For ThPt2B2C, the bandgap is zero. B6P is characterized by a bandgap of 3.3 eV. TaB2 is metallic, so its bandgap is 0 eV. SrB6 is known to have a bandgap of about 1.0 eV. Zn4B6O12Se is a wide-gap material whose bandgap is 4.42 eV. FeB has no bandgap: it is a metal. Cr2B5 is metallic, so its bandgap is 0 eV. What is the bandgap of LuOs3B2? It has none, as it is a metal. LiBO2 (Eg = 7.56 eV) is an insulator. Co3B is a metal (Eg = 0 eV).